Measured properties

formula & method & value [site fraction] \\
\hline
Ba5Ta4O15 (P-3m1, powder, 293 K): Nb occupancy of the 2c octahedral site (next to the vacant layer) in Ba5Ta3NbO15, where 25% of Ta is replaced by Nb; a random distribution would give 0.25, so Nb prefers this site & experiment & 0.318 \\